How wide is the energy gap in Y4S3(Si2O7)? It's 3.6 eV.

Another example is LiMgVO4, with an energy gap of about 3.43 eV.

LiTaO3 has a 4.7 eV energy gap.

Eg(ZnRh2O4) = 2.2 eV.

Take the energy gap of Ba3Y4O9 to be 5.59 eV.

MgBi2O6 exhibits an energy gap of 1.8 eV.